FeAsS has a band gap of about 0.78 eV. Consider FeSi4P4, which has a band gap of about 1.18 eV. Cs2FeP2Se6 (Eg = 2.02 eV) is a semiconductor. In2FeS3.6Se0.4 exhibits a band gap of 1.33 eV. What is the band gap of YbFe4P12? It has none, as it is a metal. Fe1.4Ga0.6O3's band gap is 2.46 eV. FeC2(SN)2 is a wide-gap material. Its band gap is 3.2 eV. For EuFe2P2, the band gap is zero. Al2(FeSi)3 exhibits a band gap of about 0.18 eV. Ba2FeSbS5 possesses a band gap of 0.95 eV.